| Material | $E_g$ (eV) |
|---|---|
| Ce3Sb4Au3 | 0.07 |
| AgSbO3 (ilmenite) | 2.4 |
| Ga0.917In0.083As0.079Sb0.921 | 0.62 |
| Cu3SbSe3 | 0.95 |
| NiMnSb | 0 |
| Cs3Sb2Cl9 | 3.0 |